Consider Gd3Sc2Ga3O12, which has a gap of 6.4 eV.

The accepted value for the gap of Gd2SO2 is 4.6 eV.

The gap of GdFeO3 is about 2.21 eV.

GdRh3B is a metallic conductor, and has no gap.